With a band gap of 1.86 eV, SrLaCuS₃ is a semiconductor.

The band gap of Rh₃La₇ is 0 eV, as it is metallic.